SnI2
Bandgap: 2.4 eV

Nb2Sn2O7
Bandgap: 2.3 eV

Cs2SnCl2.35Br3.65
Bandgap: 3.4 eV

Pb0.83Sn0.17Se
Bandgap: 0.11 eV

Cs2HgSn3S8
Bandgap: 2.72 eV

TlSn2I5
Bandgap: 2.14 eV

Rb2SnBr5.5I0.5
Bandgap: 2.29 eV

La3Sn5
Bandgap: 0 eV

Cu3NaSn2O6
Bandgap: 2.2 eV

KInSnS4
Bandgap: 2.3 eV